LaRhGe3 is a metal, with no band gap.

Tl2CdGeSe4 is characterized by a band gap of 1.71 eV.